SnMo6Se8 is a metallic conductor, and has no band gap.

USn3 has no band gap: it is a metal.

It takes 0.14 eV to lift an electron across the band gap of SnTe(PbSe)4.

ZrSnS3 is a semiconductor whose band gap is around 1.16 eV.